Reported measurements

| compound | unit cell, lab-measured |
|---|---|
| SmZnSi (P6/mmm) | c = 4.095 Å |
| Mn0.4Mg0.6TiO3 (R-3) | a = 5.092 Å, c = 14.053 Å |
| C5H11CuN3O3 (P-1, 298 K) | 9.16 Å³ per atom |
| BAs (F-43m) | a = 4.777 Å, 13.63 Å³ per atom |
| C3H4ON6 (P21/c, 200 K) | 10.09 Å³ per atom |
| NdB3H12 (Fm-3c, 298 K) | a = 11.39 Å, 11.54 Å³ per atom |
| Sb2PbO6 (P-31m) | a = 5.298 Å, c = 5.375 Å, 14.52 Å³ per atom |
| GdB4 (P4/mbm, powder, tetragonal) | a = 7.136 Å, c = 4.038 Å |
| HfPd2In (Fm-3m, polycrystal) | a = 6.534 Å |
| LiAlSi4O10 (Pc) | 13.31 Å³ per atom |
| Co3B7O13F (R3c) | a = 8.531 Å, c = 21.12 Å, 9.24 Å³ per atom |
| AuIn2 (Fm-3m, 4.2 K) | a = 6.487 Å |
| LiZnPO4 (Cc) | 11.97 Å³ per atom |
| Lu7Te (Cmcm) | a = 3.742 Å, b = 12.278 Å, c = 19.77 Å, 28.38 Å³ per atom |
| PbSb2Te4 (R-3m) | a = 4.35 Å, c = 41.712 Å |
| Ag2In2SiSe6 (Cc) | a = 12.668 Å, b = 7.457 Å, c = 12.613 Å |